Table 8. Band gap of some solids
Material	Eg (eV)
zinc thioaluminate (ZnAl2S4)	3.42
Mn0.55Zn0.45GeN2	2.6